Cs2Nb4O11
Band-gap energy: 3.7 eV

NbN0.8
Band-gap energy: 0 eV

DyNbO4
Band-gap energy: 4.93 eV

Nb5Sb4
Band-gap energy: 0 eV

KTiNbO5
Band-gap energy: 3.6 eV

NbCu3Se4
Band-gap energy: 2.14 eV

Nb3Pt
Band-gap energy: 0 eV

HfNb
Band-gap energy: 0 eV

NbSi2
Band-gap energy: 0 eV

ScNbO4
Band-gap energy: 4.8 eV